Laboratory data

compound	unit cell (measured)
TeH10C4S2Cl4 (P21, 120 K)	14.5 Å³ per atom